Table 9. Bandgap of some solids
Material	Eg (eV)
TiS₃	1.07
BaTiSe₃	0.2
Ti₂CuS₄	0
TiSi	0
Ti₂InN	0
Na₂La₂Ti₃O₁₀	3.5
Cs₂TiBr₆	1.8
Ti0.99Sn0.01O2	3.32
TiTe₂	0
Fe₂TiO₄	2.12